Some typical values of the forbidden gap are 2.0 eV for BiOBr0.875I0.125 and 2.8 eV for ZnCd₃O₄.